Measured properties

GaSb (F-43m): Factor by which the resistivity of Te-doped n-type GaSb rises from zero pressure to its saturation at pressures up to 50 kbar, where the X valleys have become the lowest conduction-band edge by measurement -> value 14 1